BBN's band gap is approximately 3.3 eV.

Ga1.4In0.6O3 is characterized by a band gap of 3.98 eV.

Ba3Si6O12N2 has a band gap of approximately 5.25 eV.

The valence and conduction bands of gadolinium chromite are separated by approximately 3.21 eV.

Y4Ti(SeO)4 possesses a band gap of approximately 0.32 eV.

For trivanadium pentoxide (V3O5), E_g = 0.62 eV.